Eg(Pb2P2S6) = 2.57 eV. YPO4 exhibits a band gap of about 8.1 eV. What is the band gap of CdGeP2? It is approximately 1.8 eV. La(FeP)2 is metallic, so its band gap is 0 eV.